The energy gap in Ne amounts to about 21.58 eV. The energy gap of NdS is 0 eV, as it is metallic. NdNiO3 possesses an energy gap of 0.2 eV. For NdTe2, $E_g$ = 0.48 eV.